Measured properties

MoP (P-6m2, powder, 295 K): Zero-pressure bulk modulus B0 from a Birch-Murnaghan fit of cell volume against hydrostatic pressure below 25.3 GPa at room temperature (B0' fixed at 4, fitted V0 = 28.852 A^3); positive means the volume shrinks under pressure by measurement -> value 213 GPa
Te2Pd (P-3m1, powder): Zero-pressure bulk modulus B0 from a Birch-Murnaghan fit to the volume under hydrostatic pressure below 8 GPa at room temperature (helium medium, fitted with B0' = 7.0) by measurement -> value 59 GPa